Ca2ZnN2
Band gap: 1.6 eV

YZn
Band gap: 0 eV

ZnGa2Se4
Band gap: 2.2 eV

Zn2InGaO5
Band gap: 3.23 eV

Zn
Band gap: 0 eV

ZnIn2Te4
Band gap: 1.4 eV